Consider PrScO3, which has a bandgap of 4.74 eV.

The valence and conduction bands of ScVO4 are separated by 3.49 eV.